{"formula": "Fe1.087Te (P4/nmm)", "source": "experimental", "bulk modulus [GPa]": 36}
{"formula": "SiO2 (P3121, 295 K)", "source": "experimental", "bulk modulus [GPa]": 37.8}
{"formula": "Fe71Si29 (Pm-3m, B2 ordered, 300 K)", "source": "experimental", "bulk modulus [GPa]": 199}
{"formula": "Mg2TiO4 (Fd-3m, cubic inverse spinel)", "source": "experimental", "bulk modulus [GPa]": 152}
{"formula": "V2O3 (R-3c, powder)", "source": "experimental", "bulk modulus [GPa]": 175}
{"formula": "EuH2 (Pnma, powder)", "source": "experimental", "bulk modulus [GPa]": 39.9}
{"formula": "SrSe (Fm-3m, powder)", "source": "experimental", "bulk modulus [GPa]": 45.2}
{"formula": "Ba2CaTl2(CuO4)2 (I4/mmm, 295 K)", "source": "experimental", "bulk modulus [GPa]": 111.7}
{"formula": "SrMnO3 (P63/mmc, 4-layer polytype, powder)", "source": "experimental", "bulk modulus [GPa]": 115.6}
{"formula": "Nb0.56Mo0.44 (Im-3m, 298 K)", "source": "experimental", "bulk modulus [GPa]": 206.6}
{"formula": "FeS2 (Pa-3, 295 K)", "source": "experimental", "bulk modulus [GPa]": 142.7}
{"formula": "K(OsO3)2 (Fd-3m, powder, 295 K)", "source": "experimental", "bulk modulus [GPa]": 154}